CdAs2 has a bandgap of 1.0 eV.

With a bandgap of 0.7 eV, ZnSnAs2 is a semiconductor.

Going from PtAs2 to GaAs0.5Sb0.5, the bandgap rises from 0.5 eV to 0.81 eV.

SrPt2As2 is a metallic conductor, and has no bandgap.

The accepted value for the bandgap of RuAs2 is approximately 0.8 eV.

Another example is CoAs2, with a bandgap of about 0.35 eV.

MoAs2 is metallic, so its bandgap is 0 eV.

ZnAs has a 0.9 eV bandgap.

The bandgap of EuFe2As2 is 0 eV, as it is metallic.